Sr₃Sc₂Cu₂S₂O₅ is a wide-gap material. Its bandgap is 3.14 eV. Cu0.68Ga0.64Ge0.35S2's bandgap is approximately 2.3 eV. For CsCdSmSe₃, the bandgap is 2.47 eV. CsTl0.84Cl3 is a semiconductor whose bandgap is around 2.5 eV. CaCsFe₄As₄ has no bandgap: it is a metal. The valence and conduction bands of Cs₂NaVCl₆ are separated by 2.64 eV.